Band gap
- LaRu2As2: 0 eV
- URu2Si2: 0 eV
- LaORuP: 0 eV
- RuGe: 0.15 eV
- Li2RuO3: 0.11 eV
- RuSi: 0.26 eV